NbTe₂
Band gap: 0 eV

PdTe
Band gap: 0 eV

CuIn₅Te₈
Band gap: 0.94 eV

Al₂Te₃
Band gap: 2.5 eV